Cu3TiO4 is a semiconductor with a band gap of approximately 2.15 eV.

La4Ti3O12 is characterized by a band gap of 3.9 eV.